Table 9. Band gap of some solids
Material	$E_g$ (eV)
CuH3C4IN	2.28
C22H14 (P-1)	1.78
YB2C2	0
Sc3FeC4	0